Band gap
- BaFe2S3: 0.16 eV
- BaHgSe2: 1.56 eV
- Ba3Sc2Ag2Se2O5: 2.58 eV
- Ba: 0 eV